Another example is Sr2GaO3CuS, with a band gap of 2.43 eV. AgGaO2 (β) exhibits a band gap of around 2.18 eV. What is the band gap of UPtGa? It has none, as it is a metal. For Ga, the band gap is zero.